Titanium digermanide is a metal, with no band gap. What is the band gap of LaCrGe₃? It has none, as it is a metal. The band gap of UNi₂Ge₂ is 0 eV, as it is metallic. For Li₂EuGeS₄, $E_g$ = 2.54 eV. ZnEuGeS₄ is characterized by a band gap of about 2.26 eV. HfGe has a band gap of 0 eV. It is a metal. RbTaGeS₅ is a semiconductor with a band gap of around 1.92 eV. GeO₂ (rutile) possesses a band gap of 4.68 eV. Zinc germanium phosphide ($E_g$ = 2.2 eV) is a semiconductor. For K₂EuGeSe₅, $E_g$ = 1.84 eV.